Experimental results

- AlTl2F5 (Cmcm): unit cell (lab-measured) a = 8.24 Å, b = 10.06 Å, c = 7.46 Å, 19.32 Å³ per atom
- Na2SrP2H16S6O8 (C2/c, 223 K): unit cell (lab-measured) 12.73 Å³ per atom
- Mn0.9Zn0.1V2O4 (Fd-3m, cubic spinel, 300 K): unit cell (lab-measured) a = 8.509 Å
- YFe6Ge6 (P6/mmm): unit cell (lab-measured) a = 5.12 Å
- H20C10N2O9 (C2/c, 100 K): unit cell (lab-measured) 9.07 Å³ per atom
- BaSe (Fm-3m, powder): unit cell (lab-measured) a = 6.59 Å
- LiCuSbO4 (Cmc21, powder, orthorhombic edge-sharing CuO6 chain structure): unit cell (lab-measured) a = 5.743 Å, b = 10.869 Å, c = 9.73 Å
- Rb2MnH12S2O14 (P21/c, 293 K): unit cell (lab-measured) 11.34 Å³ per atom